Some typical values of the bandgap are 0 eV for LaRhGe3, 0 eV for B4NdRh4, 0 eV for Bi4Rh and 0 eV for Ce2Rh3Si5.